For Na₂Cr₃As₃, the band gap is zero.

Sn₃N₄ is characterized by a band gap of 1.55 eV.

$E_g$(C₅H₆IN₃O₂) = 2.53 eV.

Zn0.9Ga0.1N0.1O0.9 is a semiconductor. Its band gap is about 2.82 eV.